The accepted value for the band gap of Tl₄SiS₄ is approximately 2.2 eV. OsSiZr is a metallic conductor, and has no band gap. Another example is Li₂In₂SiSe₆, with a band gap of approximately 2.54 eV. LaRuSi₃ is metallic, so its band gap is 0 eV. Another example is BaMg₃SiN₄, with a band gap of 4.0 eV. Co₃Si has a band gap of 0 eV. It is a metal.